Cs2SnI5.28Cl0.72 (E_g = 1.38 eV) is a semiconductor. CsSc(SeO3)2 exhibits a band gap of 5.2 eV.